What is the energy gap of Dy(FeGe)2? It has none, as it is a metal. What is the energy gap of Ba2Ti2Fe2As4O? It has none, as it is a metal. With an energy gap of about 2.7 eV, GaFeO3 is a semiconductor. FeNb2O6 exhibits an energy gap of around 2.08 eV. Y2Fe14B has no energy gap: it is a metal. EuFe2As2 has no energy gap: it is a metal. SrCsFe4As4 is metallic, so its energy gap is 0 eV. EuFe2P2 is a metal, with no energy gap. How wide is the energy gap in Y3Fe5O12? It's approximately 2.8 eV. Lu(FeGe)2 has an energy gap of 0 eV. It is a metal.